Values from experiment

Researchers measured Tm (P63/mmc) and found that its transverse speed of sound is 1.77 km/s.
Researchers measured SnO2 (P42/mnm) and found that its transverse speed of sound is 3.81 km/s.
When ZrFe2 (Fd-3m, polycrystal, 99.1% dense) is measured, the transverse speed of sound is 3.142 km/s.
When ZnFe2O4 (Fd-3m) is measured, the transverse speed of sound is 3.743 km/s.
When CaCO3 (R-3c, from the bulk and shear moduli) is measured, the transverse speed of sound is 3.44 km/s.
Researchers measured BaSnO3 (Pm-3m, polycrystal, 95% dense) and found that its transverse speed of sound is 3.814 km/s.
Researchers measured CaSO4 (Cmcm, from the bulk and shear moduli) and found that its transverse speed of sound is 3.15 km/s.
When RbBr (Fm-3m) is measured, the transverse speed of sound is 1.403 km/s.
Researchers measured ZrMo2 (Fd-3m, polycrystal, 99.3% dense) and found that its transverse speed of sound is 2.762 km/s.
When VPd3 (I4/mmm, by ultrasonic measurement, on a polycrystal) is measured, the transverse speed of sound is 2.66 km/s.
When Ca (Fm-3m) is measured, the transverse speed of sound is 2.49 km/s.
Researchers measured KBr (Fm-3m) and found that its transverse speed of sound is 1.695 km/s.
Researchers measured ZrCoSb (F-43m) and found that its transverse speed of sound is 3.134 km/s.
When W (Im-3m, 298 K) is measured, the transverse speed of sound is 2.86 km/s.
When ZrFe2 (Fd-3m, on a polycrystal) is measured, the transverse speed of sound is 3.14 km/s.
Researchers measured LiCl (Fm-3m, 298 K) and found that its transverse speed of sound is 3.058 km/s.
Researchers measured Co (P63/mmc, polycrystal) and found that its transverse speed of sound is 3.04 km/s.
When SrAgSb (P63/mmc, polycrystal, 295 K) is measured, the transverse speed of sound is 2.236 km/s.
When ZrCoSb (F-43m, polycrystal, 96% dense) is measured, the transverse speed of sound is 3.123 km/s.
Researchers measured LiCl (Fm-3m, at 298 K) and found that its transverse speed of sound is 3.06 km/s.
When Mg3Al2Si3O12 (Ia-3d, from the shear modulus) is measured, the transverse speed of sound is 5.08 km/s.
When Ti3AlC2 (P63/mmc, polycrystal) is measured, the transverse speed of sound is 5.44 km/s.
When ZnS (F-43m, 295 K) is measured, the transverse speed of sound is 2.776 km/s.
When CaSO6H4 (C2/c, 295 K) is measured, the transverse speed of sound is 2.578 km/s.
When Mg3Al2Si3O12 (Ia-3d, 295 K) is measured, the transverse speed of sound is 5.079 km/s.
Researchers measured Sr2ZnSb2 (P63/mmc, polycrystal, 295 K) and found that its transverse speed of sound is 2.174 km/s.
When AgInTe2 (I-42d, polycrystal, 295 K) is measured, the transverse speed of sound is 1.504 km/s.
Researchers measured Fe2.98O4 (Fd-3m, 99.5% dense) and found that its transverse speed of sound is 3.28 km/s.
Researchers measured KCdSb (P4/nmm, ceramic, tetragonal, 300 K) and found that its transverse speed of sound is 1.565 km/s.
Researchers measured Fe2O3 (R-3c, ceramic, corundum) and found that its transverse speed of sound is 4.163 km/s.
Researchers measured Al2SiO4.58F1.42H0.58 (Pnma) and found that its transverse speed of sound is 5.75 km/s.
When SrRuO3 (Pnma, polycrystal, 295 K) is measured, the transverse speed of sound is 3.083 km/s.